According to lab measurements, In0.19Ga0.81N (F-43m, 300 K) has a highest zone-centre phonon of 534 cm⁻¹.
According to lab measurements, Cs2NaBiCl6 (Fm-3m, film) has a highest zone-centre phonon of 286 cm⁻¹.
According to lab measurements, TiO2 (I41/amd, nanostructure) has a highest zone-centre phonon of 638.7 cm⁻¹.
In the laboratory, Rb2PtBr4 (P4/mmm, powder) shows a highest zone-centre phonon of 231 cm⁻¹.